Reported measurements

Measurements on C3O6N8 (P21212, 130 K) yield a unit cell of a = 7.719 Å, b = 16.867 Å, c = 6.438 Å, 12.33 Å³ per atom.
Measurements on Ag5Pb2O6 (P-31m) yield a unit cell of a = 5.941 Å, c = 6.435 Å, 15.13 Å³ per atom.
By experiment, one obtains for RbTiAsO5 (Pna21, 295 K) a unit cell of a = 13.261 Å, b = 6.679 Å, c = 10.769 Å, 14.90 Å³ per atom.
Measurements on TlV3O8 (P21/m) yield a unit cell of 13.55 Å³ per atom.